For ZnAl2Se4, $E_g$ = 3.5 eV. Take the bandgap of KTbSe4 to be around 1.65 eV. Tl2CdGeSe4 is characterized by a bandgap of 1.71 eV. For Tl4GeSe4, $E_g$ = 1.6 eV.